CuYO₂
Band-gap energy: 3.5 eV

ytterbium monoselenide (YbSe)
Band-gap energy: 1.35 eV

CeYbS₃
Band-gap energy: 1.3 eV

Fe₂Ge₂Yb
Band-gap energy: 0 eV